The accepted value for the band gap of ScTlS2 is about 1.51 eV.

PrScO3 is a wide-gap material with a band gap of 4.74 eV.

Y3Sc2Al3O12 has a 6.0 eV band gap.

ScRh2 is a metallic conductor, and has no band gap.

ScCu is metallic, so its band gap is 0 eV.

The band gap is 6.0 eV in LaScO3, against 3.46 eV in ScV0.5P0.5O4.

Take the band gap of SbI3 to be 2.3 eV.

E_g(HoNi0.92Sb) = 0.15 eV.

ZrIrSb is known to have a band gap of around 1.9 eV.